The accepted value for the bandgap of magnesium molybdate (MgMoO₄) is around 4.97 eV.

Uranium(VI) oxide (UO₃) possesses a bandgap of 2.3 eV.